Table 6. Energy gap of some solids
Material	E_g (eV)
UPt4Au	0
Au2Pb	0